TaP has a gap of 0 eV. It is a metal.

Consider Sr2YTaO6, which has a gap of 4.7 eV.

Sr3MgSi2O8 exhibits a gap of 5.96 eV.

Consider Sr2NiWO6, which has a gap of 3.17 eV.